Table 5. Bandgap of some solids
Material	$E_g$ (eV)
Cu2.10Zn1.02Ge0.77Si0.20Se4	1.41
SrSi6N8	3.6
Ba4SiSb2Se11	1.43
KEuSiS4	1.72